Measured properties

- V (Im-3m, 873 K): Solid solubility limit of Zn in bcc V at 600 °C (the most Zn that dissolves at equilibrium; it rises with temperature): value (measured) 2.5 at.% Zn
- Mn (I-43m, polycrystal, 773 K): Solubility limit of Zn in alpha-Mn at 500 °C: Zn content of the alpha phase in equilibrium with beta-Mn (which holds 12.1 at.% Zn): value (measured) 0.7 at.% Zn